ErNi0.96Sb
Forbidden gap: 0.1 eV

hafnium nickel stannide
Forbidden gap: 0.49 eV

ThNi5
Forbidden gap: 0 eV

Ni3Sn
Forbidden gap: 0 eV

K(NiSe)2
Forbidden gap: 0 eV

thulium nickel borocarbide
Forbidden gap: 0 eV

zirconium nickel stannide (ZrNiSn)
Forbidden gap: 0.46 eV

BaNi2As2
Forbidden gap: 0 eV

YNi5
Forbidden gap: 0 eV

CeNi2
Forbidden gap: 0 eV